| Compound | Band gap (eV) |
|---|---|
| dilithium oxide | 8.0 |
| Bi3SbO7 | 2.71 |
| La(OH)SO4 | 5.18 |
| manganese orthotellurate | 2.6 |
| Pr4Se3O4 | 1.87 |
| Cu3TiO4 | 2.15 |